formula	NMR chemical shift (measured) [ppm]
Y2Si2O7 (C2/m, relative to aqueous Y³⁺, by ⁸⁹Y NMR, for Y)	207